For PrV2Al20, the bandgap is zero.

For praseodymium disilicide (PrSi2), the bandgap is zero.

Consider praseodymium scandium oxide, which has a bandgap of around 4.74 eV.

Praseodymium sesquioxide is known to have a bandgap of 3.8 eV.

PrMnO3 has a bandgap of 1.0 eV.

What is the bandgap of praseodymium orthovanadate (PrVO4)? It is 3.06 eV.

Polonium is a metal, with no bandgap.

The bandgap of Pd3P is 0 eV, as it is metallic.

For EuPdIn, the bandgap is zero.

PdCoO2 is metallic, so its bandgap is 0 eV.